Reported measurements

LaRh3B (Pm-3m, powder) | experimental | unit cell a = 4.251 Å
BaAlGeH (P3m1, powder) | experimental | unit cell a = 4.345 Å
LiAlSiO4 (R3) | experimental | unit cell a = 13.532 Å, c = 9.044 Å, 11.38 Å³ per atom
CdHClO (P63mc) | experimental | unit cell a = 3.665 Å, c = 10.23 Å, 14.87 Å³ per atom
AsIF12 (Pa-3, 200 K) | experimental | unit cell a = 9.409 Å, 14.87 Å³ per atom
Ni4W (I4/m) | experimental | unit cell a = 5.73 Å, c = 3.553 Å, 11.67 Å³ per atom
C11H12S (P-1, 300 K) | experimental | unit cell 9.79 Å³ per atom
SiB3 (Imma, 295 K) | experimental | unit cell a = 8.392 Å, b = 12.568 Å, c = 6.213 Å
HfN (Fm-3m, film) | experimental | unit cell a = 4.524 Å
Y2Si2O7 (P-1, powder) | experimental | unit cell a = 6.587 Å, b = 6.639 Å, c = 12.032 Å
TiCuNi2 (Pmmn) | experimental | unit cell a = 5.067 Å, b = 4.216 Å, c = 4.495 Å
SrMoO4 (I41/a) | experimental | unit cell a = 5.39 Å, c = 12.021 Å, 14.55 Å³ per atom
LaC2 (I4/mmm, powder) | experimental | unit cell a = 3.935 Å, c = 6.575 Å
CdH7C6I2NO (P-1, 293 K) | experimental | unit cell 15.22 Å³ per atom
Ba2YCu3O7 (Pmmm, 295 K) | experimental | unit cell a = 3.819 Å, b = 3.883 Å, c = 11.669 Å
H6CN2 (P21/c) | experimental | unit cell 8.02 Å³ per atom
RbCl (Fm-3m) | experimental | unit cell a = 6.579 Å, 35.60 Å³ per atom
K2HgH4PtC6N6O2 (P21/c) | experimental | unit cell 16.22 Å³ per atom
V5O9 (P-1) | experimental | unit cell a = 5.47 Å
ScF3 (R32) | experimental | unit cell a = 5.667 Å, c = 7.018 Å, 16.26 Å³ per atom
C14H18Cl2N2Pd (P-1, 293 K) | experimental | unit cell 10.51 Å³ per atom
CF5NS2 (P-1) | experimental | unit cell a = 4.851 Å, b = 7.407 Å, c = 7.946 Å
RbCoF3 (Pm-3m) | experimental | unit cell a = 4.127 Å
KLuS2 (R-3m) | experimental | unit cell a = 3.949 Å
Zn0.6Fe0.4Cu2GeSe4 (I-42m) | experimental | unit cell a = 5.602 Å, c = 11.105 Å
Gd2ReO5 (P4/n) | experimental | unit cell a = 8.588 Å, c = 5.696 Å, 13.13 Å³ per atom
LiCuCoF6 (P42/mnm) | experimental | unit cell a = 4.609 Å, c = 3.105 Å
ZrPd (Cm, 295 K) | experimental | unit cell a = 6.661 Å, b = 8.75 Å
GdH18I3O9 (Pmmn) | experimental | unit cell a = 7.902 Å, b = 11.47 Å, c = 8.923 Å, 13.04 Å³ per atom
In0.816Sn0.18Pd3.004 (I4/mmm) | experimental | unit cell a = 4.096 Å, c = 7.496 Å
NaC6O5NH8 (Ima2, 293 K) | experimental | unit cell a = 6.885 Å, b = 19.662 Å, c = 6.441 Å, 10.38 Å³ per atom
MgIn2Se4 (R-3m) | experimental | unit cell a = 4.03 Å, c = 39.7 Å